The bandgap is 0.35 eV for CrSi₂, 4.0 eV for Y₃Si₅N₉O, 1.95 eV for Cu1.92Zn0.98Ge0.18Si0.85Se4, 0 eV for Tm₂Fe₃Si₅, 0.7 eV for Mn₁₅Si₂₆, 3.33 eV for AgLaSiS₄ (P21/c), 0 eV for LaPd₂Si₂, 6.6 eV for BaSi₂O₂N₂, 2.03 eV for MgSiP₂ and 3.9 eV for SrMg₃SiN₄.